Some typical values of the band gap are 0 eV for MgMo6S8, 0 eV for molybdenum diphosphide, 0 eV for AlMo3, 1.2 eV for FeZnMo3O8, 0 eV for AgMo6S8 and 0 eV for TmMo6Se8.